CeV₂BiO₈ exhibits an energy gap of about 1.69 eV. CeCu₂Si₂ has no energy gap: it is a metal. Sr₂CeIrO₆ is characterized by an energy gap of approximately 0.3 eV. Consider cerium fluorosulfide (CeSF), which has an energy gap of 2.08 eV. For CeRh₂As₂, the energy gap is zero. CeRhSn is a metal (Eg = 0 eV). CeCoGe₂ is a metal, with no energy gap. KCuCe₂S₆ is a semiconductor whose energy gap is 1.8 eV. What is the energy gap of CeRhGe₃? It has none, as it is a metal. The energy gap in Cu₂CeSe₃ amounts to 0.22 eV.